Values from experiment

In the laboratory, BiVO4 (I41/amd, powder) shows a unit cell of a = 7.3 Å, c = 6.457 Å.